formula & method & value [K/kbar] \\
\hline
MnSi (P213): Slope of the zero-field helimagnetic ordering temperature of MnSi with uniaxial compressive stress (compression counted positive, so compression lowers Tc); one slope, uncertainty 0.03 K/kbar, found independent of the stress axis among [110], [001] and [111] & experiment & -0.236 \\
MnNiGe (Pnma, polycrystal): Slope with hydrostatic pressure of the martensitic transition temperature between orthorhombic (TiNiSi-type) and hexagonal (Ni2In-type) MnNiGe quenched from 1200 °C (329 K at ambient pressure); negative means that compression lowers it, destabilising the orthorhombic phase & experiment & -6.5 \\
Tm (P63/mmc): change of the melting point per unit of pressure, dT/dP (negative: pressure lowers it), approximate initial slope from exploratory measurements & experiment & 12 \\